Laboratory data

[measured] CaSi (Cmcm, polycrystal, 273 K): resistivity = 282 μΩ cm
[measured] WP (Pnma, orthorhombic MnP-type (B31), 295 K): resistivity = 40 μΩ cm
[measured] WC1.007 (P-6m2, 293 K): resistivity = 18 μΩ cm
[measured] HfSiS (P4/nmm, PbFCl-type tetragonal, in the basal plane, 300 K): resistivity = 33 μΩ cm
[measured] LuBi (Fm-3m, 300 K): resistivity = 22 μΩ cm
[measured] U3Bi4Rh3 (I-43d, 300 K): resistivity = 480 μΩ cm
[measured] La3Sn5 (Cmcm, 295 K): resistivity = 25 μΩ cm